With a bandgap of 4.42 eV, rubidium hexachlorostannate is a wide-gap material.

Tin sesquisulfide and SnS1.88Se0.12 have bandgaps of 1.1 and 2.01 eV, respectively.

For lanthanum tristannide, the bandgap is zero.

The accepted value for the bandgap of Ag2BaSnS4 is 1.88 eV.

What is the bandgap of Cs2SnCl4.25Br1.75? It is about 3.77 eV.

The bandgap of Ag8SnSe6 is 0.82 eV.

CeRhSn has no bandgap: it is a metal.

Take the bandgap of Sn2SbS1.8Se0.2I3 to be approximately 1.6 eV.

With a bandgap of 1.9 eV, BaMnSnS4 is a semiconductor.